The band gap of Cu0.75Ni0.25 is 0 eV, as it is metallic. YCuTe₂ exhibits a band gap of around 0.6 eV. CuGa₃S₅ is a semiconductor. Its band gap is approximately 2.4 eV. Copper(I) nitride is a semiconductor. Its band gap is 1.75 eV. Take the band gap of Cu1.10Ga1.09Ge0.91S4 to be 2.49 eV. With a band gap of 1.96 eV, BaGdCuSe₃ is a semiconductor. $E_g$(Cu₃YS₃) = 1.78 eV. The conduction band of copper(II) metaborate (CuB₂O₄) lies around 4.0 eV above its valence band. Copper disulphide is metallic, so its band gap is 0 eV. Cu₇GeSe₅I exhibits a band gap of around 1.37 eV.